With a forbidden gap of around 2.45 eV, Na2FeH4C5(N2O)3 is a semiconductor.

Going from C18H42Bi2I9N3 to GdBrH2, the forbidden gap rises from 2.02 eV to 2.66 eV.

NH4H2PO4 is an insulator whose forbidden gap is around 6.8 eV.

SiH0.8O0.1Cl0.1 exhibits a forbidden gap of approximately 2.53 eV.

Rubidium hydride (RbH) is characterized by a forbidden gap of 4.91 eV.

The accepted value for the forbidden gap of BiB2O4(OH) is 4.28 eV.

H2 exhibits a forbidden gap of 15.0 eV.

The forbidden gap is 3.8 eV in Cu6Si6O24H12, against 2.91 eV in C20H6F12N2S2.